| Material | E_g (eV) |
|---|---|
| dicesium uranium hexachloride | 3.17 |
| CsHgSbSe3 | 1.65 |
| CsHfCuSe3 | 1.2 |
| Cs1.96K0.04AgBiBr6 | 1.75 |